BaHf0.64Zr0.36S3 is a semiconductor with a band gap of about 1.96 eV.

CoHf2 is a metal, with no band gap.

What is the band gap of Pd2HfIn? It has none, as it is a metal.

Hf0.75Nb0.25 is a metal, with no band gap.

The band gap of Hf3N4 is 1.8 eV.

HfRh3 is a metal ($E_g$ = 0 eV).